composition & method & magnetic order \\
\hline
BeCr2O4 (Pnma, in a cycloid with a period of about 65 Å, at 2 K, by neutron diffraction, on a powder) & experiment & antiferromagnetic \\
BiMnVO5 (P-1, by magnetic susceptibility and heat capacity, at low temperature) & experiment & antiferromagnetic \\
Co2UZn20 (Fd-3m) & experiment & none \\
NdFe2Ge2 (I4/mmm, of the Nd moments, with k = (0, 0, 1/2), by neutron diffraction, at low temperature, for Nd) & experiment & antiferromagnetic \\
CsNiCl3 (P63/mmc, at 2 K) & experiment & antiferromagnetic \\
Al3Np (Pm-3m, in a type II pattern, by neutron diffraction, on a polycrystal, at low temperature) & experiment & antiferromagnetic \\
GdRu2 (P63/mmc, powder, hexagonal Laves) & experiment & ferromagnetic \\
Ce2CoSi3 (P6/mmm, down to 0.5 K, by magnetic susceptibility) & experiment & none \\
Ce3Pd20Si6 (Fm-3m, at low temperature) & experiment & antiferromagnetic \\
K2Ni2(SO4)3 (P213, cubic langbeinite) & experiment & antiferromagnetic \\
In0.64Ga0.30Fe0.06Sb (F-43m, zinc blende, 5 K) & experiment & ferromagnetic \\
Ca3MnZnO6 (R-3c, with k = 0, at 5 K, by neutron diffraction, on a powder) & experiment & antiferromagnetic \\
ErNi2Ge2 (I4/mmm, of the Er moments, on a single crystal, for Er) & experiment & antiferromagnetic \\
CoSO4 (Pnma, at 4.2 K, by neutron diffraction) & experiment & antiferromagnetic \\
DyNi2B2C (I4/mmm, of the Dy moments, k = (0, 0, 1), for Dy) & experiment & antiferromagnetic \\
TiAu (Pmma, by neutron diffraction, on a polycrystal, at low temperature) & experiment & antiferromagnetic \\